For Tl₇Sb₂, the band gap is zero.

The band gap in Ba₂ScSbO₆ amounts to around 4.2 eV.

The band gap in Ca₂Sb₂O₂S₃ amounts to 2.36 eV.

Sodium antimonate (NaSbO₃) is known to have a band gap of 3.6 eV.